Researchers measured Mn3Ir (Pm-3m) and found that its unit cell is a = 3.77 Å.